Ti2SC is metallic, so its bandgap is 0 eV. For bismuth titanate niobate (Bi3TiNbO9), E_g = 3.1 eV. Another example is Sm2Ti2S2O5, with a bandgap of 2.0 eV. It takes about 3.3 eV to lift an electron across the bandgap of Ba2ZrTiO6. Titanium monosilicide has no bandgap: it is a metal. Titanium dihydride (TiH2) is a metal, with no bandgap.